| Compound | Eg (eV) |
|---|---|
| ZrS₂ | 1.68 |
| Ag₂SrSiS₄ | 2.08 |
| SrTb₂S₄ | 2.88 |
| Ag₃PS₄ | 2.43 |
| Ag1.5Cu1.5PS4 | 2.37 |
| CdGaInS₄ | 2.58 |
| Cs₂Sn₂S₆ | 2.44 |
| NbS₃ (P21/m) | 0.38 |
| Y₄GaSbS₉ | 2.06 |
| ZnS | 3.67 |